Values from experiment

## Ca2Fe2O5 (Pnma, 298.15 K)
Measured results
standard entropy: 188.8 J/(mol K)